Band gap
- CsPbBr1.2Cl1.8: 2.65 eV
- CsGdZnS3: 3.7 eV
- Cs3Bi2I6Br3: 2.05 eV
- Cs3Sb1.7Bi0.3Cl9: 2.85 eV